LaCd₃P₃ is known to have a bandgap of 0.73 eV. What is the bandgap of plutonium phosphide (PuP)? It has none, as it is a metal. Rb₄Pb(PSe₄)₂ ($E_g$ = 2.22 eV) is a semiconductor. LaRu₄P₁₂ is a metallic conductor, and has no bandgap. GaP0.5As0.5 is a semiconductor whose bandgap is 2.03 eV. LaCo₂P₂ is a metallic conductor, and has no bandgap. What is the bandgap of GaP0.8As0.2? It is about 2.2 eV. It takes approximately 2.06 eV to lift an electron across the bandgap of NaGe₃P₃. The bandgap is 1.9 eV in Si₄P₄Ru, against 0.3 eV in P (black).